{"formula": "SiC (P63mc, 295 to 1273 K): Mean linear thermal expansion coefficient of SiC in the zinc-blende (cubic 3C) structure between room temperature and 1000 °C (the coefficient itself, not a difference from hexagonal SiC)", "source": "lab-measured", "value [1e-6 1/K]": 4.45}